Experimental results

compound & method & value [A] \\
\hline
TaPbSe2 (P-6m2, 295 K): Lattice constant a of PbTaSe2, still in its ambient P-6m2 phase, under a pressure of 0.06 GPa at room temperature (the absolute value, not a change) & experiment & 3.43 \\
SrCuO2 (Cmcm): Mean length of the Cu-O-Cu link along the chain with 10% of the Sr replaced by Ca, down from 3.910 Å in undoped SrCuO2 & experiment & 3.896 \\
ZnGeN2 (Pna21, powder): Short in-plane lattice constant (a in standard Pna21) of ZnGeN2 with Zn and Ge fully ordered in the Pna21 pattern, grown at 914 C; ordering shortens it from 5.523 A in disordered material grown at 758 C & experiment & 5.462 \\
P (R-3m, 298 K): Rhombohedral-cell edge a of A7 phosphorus under 6.05 GPa of hydrostatic pressure at 298 K (it shrinks to 3.440 A at 9.72 GPa) & experiment & 3.516 \\
ZnS (F-43m, (110) face): Relaxation of the clean (110) surface of a thick zinc-blende ZnS crystal: displacement of the first-layer Zn atoms from their bulk positions along the surface normal, 0.51 A inward (positive means toward the bulk) & experiment & 0.51 \\
Mn3GaN (Pm-3m, powder, 10 K): Cubic lattice constant in the triangular antiferromagnetic state at 10 K, larger than the 3.888 A of the same sample in the paramagnetic state at 295 K & experiment & 3.898 \\
SiC (F-43m, powder): Cubic lattice constant of rocksalt SiC, formed from zinc blende, at 66.6 GPa and room temperature & experiment & 3.812 \\
As2O3 (P21/c, P21/n setting): Lattice constant c in the P21/n setting (not the standard P21/c) with half the As replaced by Sb in an ordered way (AsSbO3, x = 0.5); it is larger than the 5.3420 A of pure claudetite As2O3 in the same setting & experiment & 5.4216 \\
TaSe2 (P63/mmc, 40 K): In-plane lattice constant a of 2H-TaSe2 at 40 K under 15.3 GPa of hydrostatic pressure (down from 3.42441 A at 0.3 GPa, same temperature) & experiment & 3.2961 \\
ScN (Fm-3m, film): Average out-of-plane lattice constant (along [001], per rock-salt cell) of an epitaxial (001) HfN/ScN superlattice with equal layers, 6 nm HfN and 6 nm ScN (about 26 metal planes each). A pure HfN film in the same work also has 4.53 A & experiment & 4.53 \\
Ru (Fm-3m): Lattice constant a of bulk Ru in the hcp structure, its stable form, instead of fcc & experiment & 2.7058 \\
CdP2 (P43212): Lattice constant a of the orthorhombic Pna21 polymorph (alpha-CdP2, four formula units per cell), the value itself and not a change from the tetragonal form & experiment & 9.9 \\